Tl₂SnTe₅ is known to have a band gap of 0.25 eV. ZnIn₂Te₄ has a 1.4 eV band gap. The band gap of Co₂Ge₃Te₃ is 0.77 eV. Bi₂Te₃ and ZnTe have band gaps of 0.15 and 2.26 eV, respectively. The band gap of Tc is 0 eV, as it is metallic. Mo0.5Tc0.5 is metallic, so its band gap is 0 eV. ThTc₂ has no band gap: it is a metal. What is the band gap of Be₂₂Tc? It has none, as it is a metal. For Tc₃W₂, the band gap is zero.